EuZn2Sb2 possesses a forbidden gap of about 0.45 eV.

How wide is the forbidden gap in ZnDy2S4? It's 3.1 eV.

The forbidden gap in Zn2NBr amounts to approximately 3.28 eV.

The valence and conduction bands of Zn3In2S6 are separated by around 2.81 eV.

The forbidden gap of Zn0.07Cd0.93S (2.5 eV) is narrower than that of Sr2Ni0.2Zn0.8TeO6 (4.05 eV).

It takes 1.78 eV to lift an electron across the forbidden gap of Cu1.95Zn1.00Ge0.37Si0.64Se4.

It takes about 2.1 eV to lift an electron across the forbidden gap of ZnSc2S4.

$E_g$(RbZnAgS2) = 2.05 eV.

ZrZn2 has no forbidden gap: it is a metal.